How wide is the band gap in Ge0.946Sn0.054? It's around 0.61 eV.

SnS1.62Se0.38 is a semiconductor. Its band gap is 1.79 eV.

$E_g$(Cs2SnI5.28Br0.72) = 1.29 eV.

BaSn5 is a metal, with no band gap.

What is the band gap of NaSnAsS4? It is 2.17 eV.

KGaSnS4 has a wider band gap (2.1 eV) than Cu2BaSnSe2S2 (1.63 eV).

The band gap in Ge0.825Sn0.175 amounts to approximately 0.38 eV.

Sn2S3 possesses a band gap of about 1.1 eV.

Ba2SnS3F2 is known to have a band gap of 3.21 eV.